For Rb₆Ta₄S₂₅, Eg = 2.35 eV. For Cu₃LuS₃, the band gap is 1.5 eV. TmMo₆S₈ is metallic, so its band gap is 0 eV. Tl₂SiS₃ is a semiconductor with a band gap of about 2.6 eV. The valence and conduction bands of CsLaGeS₄ are separated by 3.6 eV. The accepted value for the band gap of CsGdZnS₃ is 3.7 eV. What is the band gap of CuInS₂? It is approximately 1.53 eV. For LiGaSiS₄, the band gap is approximately 4.11 eV. The accepted value for the band gap of MoWS₄ is approximately 1.4 eV. It takes around 3.7 eV to lift an electron across the band gap of ZnLu₂S₄.